For Mn₃P, the band gap is zero. Another example is ZnP₂ (P41212), with a band gap of about 2.21 eV. Al0.44In0.56P ($E_g$ = 2.33 eV) is a semiconductor. Molybdenum diphosphide (MoP₂) is metallic, so its band gap is 0 eV.